Experimental results

Measurements on C18H16Cl2N4O2S2 (P-1, 300 K) yield a unit cell of a = 6.01 Å, b = 8.79 Å, c = 9.26 Å. By experiment, one obtains for CaSn (Cmcm, base-centered orthorhombic Cmcm) a unit cell of a = 4.81 Å, b = 11.54 Å, c = 4.35 Å. By experiment, one obtains for Ba2Ni3F10 (C2/m) a unit cell of a = 18.542 Å, b = 5.958 Å, c = 7.821 Å. By experiment, one obtains for BaCu4S3 (Pnma) a unit cell of a = 10.769 Å, b = 4.035 Å, c = 13.28 Å, 18.03 Å³ per atom. Measurements on Ba3BiN (P63/mmc, powder) yield a unit cell of a = 7.613 Å, c = 6.681 Å. Measurements on TbRhIn (P-62m) yield a unit cell of a = 7.48 Å, c = 3.904 Å. By experiment, one obtains for KRu4O8 (I4/m, powder) a unit cell of a = 9.86 Å, c = 3.135 Å. By experiment, one obtains for CuReH7C5N2O8 (P21/c, 100 K) a unit cell of 11.24 Å³ per atom.